[measured] Te2Mo (P63/mmc): Critical fraction x of Mo replaced by W above which Mo1-xWxTe2 changes from the hexagonal 2H structure to the orthorhombic Td structure at room temperature (+/- 0.01): value = 0.08 W fraction x on the metal site